The accepted value for the band gap of CeVO₄ is 1.8 eV.

Ca₄Bi₆O₁₃ ($E_g$ = 2.82 eV) is a semiconductor.